Er2Al3Si2 has a band gap of 0 eV. It is a metal.

What is the band gap of ErMo6S8? It has none, as it is a metal.